Laboratory data

compound	value (lab-measured) [wt% Cr]
Cu (Fm-3m, polycrystal): Equilibrium solubility limit of Cr in solid fcc Cu at 950 degC, against Cr precipitates (rises with temperature)	0.25